Tl4CdI6 is known to have a bandgap of 2.8 eV. Take the bandgap of Cd0.245Hg0.755Te to be around 0.14 eV. The valence and conduction bands of cadmium tin diarsenide are separated by about 0.26 eV. What is the bandgap of Cs4Cd(BiCl6)2? It is 3.2 eV.